Laboratory data

Tb3NiSi2 (Pnma, fitted from 150 to 350 K, from a Curie–Weiss fit, on a polycrystal) was studied experimentally, and its effective paramagnetic moment equals 9.41 μB. As measured, CePdGa6 (P4/mmm, along c, fitted above 100 K, from a Curie–Weiss fit, on a single crystal) is found to have an effective paramagnetic moment of 2.45 μB. As measured, CeRh2Si2 (I4/mmm, up to 300 K, from the magnetic susceptibility, on a polycrystal) is found to have an effective paramagnetic moment of 2.56 μB. DyBiPt (F-43m, from a Curie–Weiss fit, on a single crystal) was studied experimentally, and its effective paramagnetic moment equals 10.9 μB. As measured, AuGeNd (P63mc, from a Curie–Weiss fit to susceptibility) is found to have an effective paramagnetic moment of 3.55 μB. CeIrAl4Si2 (P4/mmm, along c, from the magnetic susceptibility, on a single crystal) was studied experimentally, and its effective paramagnetic moment equals 2.43 μB. UO2 (Fm-3m, up to 350 K, from the magnetic susceptibility, on a single crystal) was studied experimentally, and its effective paramagnetic moment equals 3.06 μB. Er2Ti2O7 (Fd-3m, fitted above 30 K, by magnetic susceptibility, on a single crystal) was studied experimentally, and its effective paramagnetic moment equals 9.55 μB. As measured, ErBi (Fm-3m, fitted above 100 K, from a Curie–Weiss fit, on a single crystal) is found to have an effective paramagnetic moment of 9.4 μB. As measured, CeSiRu (P4/nmm, up to 400 K, from the magnetic susceptibility, on a polycrystal) is found to have an effective paramagnetic moment of 2.69 μB. As measured, CeMg2Cu9 (P63/mmc, a mean over directions, from the magnetic susceptibility, on a single crystal) is found to have an effective paramagnetic moment of 2.3 μB.